SrAgSF (P4/nmm) by measurement -> unit cell a = 4.06 Å
Ca3BN3 (P4/mmm) by measurement -> unit cell a = 3.55 Å, c = 8.21 Å
Fe0.875Co0.125Ga3 (P42/mnm) by measurement -> unit cell a = 6.26 Å, c = 6.54 Å
C7BrNF4 (Pna21, 180 K) by measurement -> unit cell a = 14.67 Å, b = 8.28 Å, c = 6.14 Å, 14.3 Å³ per atom
Nd3NiGaS7 (P63, powder) by measurement -> unit cell c = 6.08 Å
CsZnPO4 (Pna21) by measurement -> unit cell a = 9.24 Å, b = 9.34 Å, c = 5.46 Å, 16.8 Å³ per atom
NaWO3 (Pm-3m) by measurement -> unit cell a = 3.86 Å, 11.5 Å³ per atom
C14H16N2O6Zn (P-1, 298 K) by measurement -> unit cell 9.5 Å³ per atom
N2H14SiC4F4 (P21/c, 150 K) by measurement -> unit cell 8.4 Å³ per atom
LuHg (Pm-3m) by measurement -> unit cell a = 3.61 Å, 23.5 Å³ per atom
MgSiO3 (Pbca) by measurement -> unit cell a = 5.18 Å, b = 18.23 Å, c = 8.82 Å, 10.4 Å³ per atom
H6AuC3SIN2 (P21/c, 173 K) by measurement -> unit cell 13.3 Å³ per atom